Values from experiment

| composition | thermal conductivity [W/(m K)], experimental |
|---|---|
| KLu(WO4)2 (C2/c, along b, 300 K) | 2.36 |
| Ga2O3 (Pna21, film, 320 nm, 295 K) | 3.2 |
| Pb0.7Sn0.3Te0.4Se0.6 (Fm-3m, subtracted, 295 K) | 0.55 |
| In2Te5 (C2/c, along c, subtracted, 300 K) | 0.411 |
| SnS2 (P-3m1, nanostructure, 2 layers, in the basal plane, 295 K) | 4.6 |
| Sr0.94Fe4Sb12.08 (Im-3, 97% dense, subtracted, 300 K) | 2.07 |
| BaGa2GeS6 (R3, along c, 298 K) | 1.1 |
| RbI (Fm-3m, 300 K) | 2.3 |